Zinc germanium phosphide is a semiconductor whose band gap is 2.2 eV. Silver tetrathiophosphate is characterized by a band gap of 2.43 eV. Another example is cadmium tin diphosphide (CdSnP2), with a band gap of 1.17 eV. The accepted value for the band gap of SrSn(PO4)2 is 3.76 eV.